PuRh2 is a metallic conductor, and has no bandgap.

Pu is a metallic conductor, and has no bandgap.

Another example is Pu3S4, with a bandgap of 0.5 eV.

For LaPt5, the bandgap is zero.